Sr2MnWO6 (P21/c) was studied experimentally, and its unit cell equals 12.92 Å³ per atom. As measured, GaBO3 (R-3c, 100 K) is found to have a unit cell of a = 4.566 Å, c = 14.176 Å, 8.53 Å³ per atom. Li2Pd (P6/mmm) was studied experimentally, and its unit cell equals a = 4.227 Å, c = 2.732 Å, 14.09 Å³ per atom. As measured, CaAl4O7 (C2/c, 295 K) is found to have a unit cell of 12.42 Å³ per atom.